- V5S8 (C2/m, 293 K): Unit-cell volume (two formula units, 26 atoms) of FeV4S8, which is V5S8 with one V in five replaced by Fe, at 293 K; the volume itself, not a change: value (lab-measured) 421.43 Å^3